IrV2 has no band gap: it is a metal.

YV2Al20 is a metal, with no band gap.